Table 7. Band gap of some solids
Material	$E_g$ (eV)
KTiNbO₅	3.6
niobium monophosphide (NbP)	0
niobium digermanide	0
Nb₃Be₂	0